## FeSn (P6/mmm, 473 K): Solid solubility limit of Sb in FeSn: the greatest Sb content that the FeSn phase dissolves in the 200 degC isothermal section of the Fe-Sn-Sb system (a solubility, not an energy)
Lab-measured results
value: 10 at.% Sb